formula & method & value [cal/mol] \\
\hline
CsCl (Pm-3m): Measured transition energy of CsCl from the CsCl-type to the high-temperature rocksalt structure, per mole of CsCl (positive means rocksalt lies higher; uncertainty 28 cal/mol) & experiment & 690 \\
Co (Fm-3m): Enthalpy absorbed when cobalt transforms from hcp to fcc on heating, near 417 degC, averaged over single crystals. Positive means that fcc lies above hcp & experiment & 113 \\
Li (Fm-3m): Approximate heat absorbed when low-temperature close-packed Li (taken as hcp, later identified as mainly 9R, R-3m) reverts to bcc on warming, H(bcc) minus H(close-packed), scaled to complete transformation; positive means bcc lies higher & experiment & 14 \\
La (Fm-3m, polycrystal, 1141.15 K): Enthalpy of the fcc to bcc transition of lanthanum at 868 °C and ambient pressure, H(bcc) minus H(fcc); positive means heat is absorbed on forming bcc (±4 cal/mol) & experiment & 753 \\